Nb3Te4 is a metal ($E_g$ = 0 eV).

Nb5Ga3 is a metal, with no band gap.

The band gap of Nb2AsC is 0 eV, as it is metallic.

Co2Nb has a band gap of 0 eV. It is a metal.

The accepted value for the band gap of triniobium octabromide is around 0.37 eV.

Another example is tetrapotassium hexaniobate (K4Nb6O17), with a band gap of around 3.3 eV.